caesium triborate
Band gap: 7.42 eV

Cs3Bi0.4Sb1.6Br9
Band gap: 2.47 eV

Cs2Sn2Br3I3
Band gap: 1.56 eV

cesium fluoride
Band gap: 9.9 eV

CsCuTeS3
Band gap: 2.15 eV

CsAgSe4
Band gap: 1.63 eV